Some typical values of the band gap are 1.9 eV for SnS1.6Se0.4 and 0 eV for Y2Rh3Sn5.